Laboratory data

Experiment gives TmPO4 (I41/amd, to a monoclinic phase, probably of monazite type, at room temperature, by x-ray diffraction under pressure, on a single crystal with misoriented domains) a transition pressure of 21.2 GPa.